| Crystal | Eg (eV) |
|---|---|
| LuCo2 | 0 |
| Lu2S3 | 3.18 |
| Lu2C3 | 0 |
| LuPd2Sn | 0 |
| Lu3Ga5O12 | 5.53 |
| Lu2NiMnO6 | 1.56 |
| Lu0.5Tm0.5VO4 | 3.66 |
| ZnLu2S4 | 3.7 |
| LuRh4B4 | 0 |
| LaLuO3 | 5.6 |